In the laboratory, AgInCr4S8 (F-43m) shows a unit cell of a = 10.2 Å. According to lab measurements, C2H2N6O4 (P21/c, 293 K) has a unit cell of a = 9.213 Å, b = 7.761 Å, c = 10.18 Å.